For Au₂Pb, the bandgap is zero. What is the bandgap of Cs₄PbCl₆? It is 4.37 eV. For Rb₄Pb(PSe₄)₂, the bandgap is 2.22 eV. Tl₄PbI₆ has a bandgap of 2.35 eV. The bandgap is 4.27 eV in CsPb₂Cl₅, against 0.28 eV in Pb0.88Ge0.12Se.